SrPd2As2 is a metallic conductor, and has no band gap.

YbNi4As2 has a band gap of 0 eV. It is a metal.

For MoAs2, the band gap is zero.

CdSiAs2 is a semiconductor. Its band gap is 1.55 eV.